Al2CdO4 (Fd-3m, powder): Solubility limit of Cd in the cubic spinel solid solution CdxCu1-xAl2O4 prepared at 1223 K: the spinel forms only up to this Cd fraction x, so at least 42% of the Cd of CdAl2O4 must be replaced by Cu; CdO and Al2O3 alone gave no spinel | measured | value 0.58 Cd fraction x in CdxCu1-xAl2O4